The forbidden gap is 4.77 eV in K2Cd(SeO3)2, against 4.2 eV in beryllium selenide (BeSe). The valence and conduction bands of LaFS0.81Se0.19 are separated by approximately 2.53 eV. Take the forbidden gap of Hg3Se2Br2 to be 2.22 eV. For Al0.28In1.72Se3, the forbidden gap is approximately 2.0 eV. The forbidden gap of Se (hexagonal) is 1.8 eV.